CeSn₃
Energy gap: 0 eV

Nb₄Sn
Energy gap: 0 eV

SnS0.4Se1.6
Energy gap: 1.41 eV

Ti0.99Sn0.01O2
Energy gap: 3.32 eV

Sn₄Ir
Energy gap: 0 eV

Na₈Sn₂(Ge₂S₆)₂
Energy gap: 2.06 eV